Measurements on Hf3SnO8 (Pbcn) yield a static permittivity of 13.
Measurements on Sr2Nb2O7 (Cmc21, orthorhombic layered perovskite-related, n=4, along b, 300 K) yield a static permittivity of 46.